CsSn0.28Ge0.72Br3
Band gap: 2.3 eV

CsPbBr2Cl
Band gap: 2.57 eV

lithium bromide (LiBr)
Band gap: 7.6 eV

Cs2SnCl2.68Br3.32
Band gap: 3.55 eV

caesium bismuth bromide (Cs3Bi2Br9)
Band gap: 2.54 eV

Cs3Bi0.8Sb1.2Br9
Band gap: 2.45 eV